The bandgap of SrBiClO2 is around 3.5 eV.

What is the bandgap of SrTi(PO4)2? It is around 3.6 eV.

The valence and conduction bands of NaBiMoWO8 are separated by 3.24 eV.

The bandgap is 4.05 eV in Mg(SbO3)2, against 2.24 eV in V2O5.

Ag2CrO4 has a bandgap of 1.8 eV.